Strontium hafnate is an insulator. Its band gap is approximately 6.1 eV. Cobaltic oxide is a semiconductor whose band gap is approximately 1.8 eV. The band gap in LuFeO3 amounts to around 2.06 eV. The band gap in trivanadium pentoxide (V3O5) amounts to 0.62 eV. The conduction band of ytterbium ferrite (YbFeO3) lies around 2.1 eV above its valence band. The valence and conduction bands of strontium indium oxide are separated by 3.6 eV.